| Material | Band gap (eV) |
|---|---|
| AgIn5Te8 (alloy) | 0.99 |
| AgCd2GaSe4 | 1.7 |
| AgScO2 | 3.8 |
| AgAsSe2 | 0.9 |
| AgTe | 0.73 |
| AgCrO2 | 1.68 |
| MgAgSb | 0.16 |
| K2Ag2SnS4 | 2.66 |
| AgIn0.95Sn0.05O2 | 2.05 |
| CsZnAgS2 | 2.12 |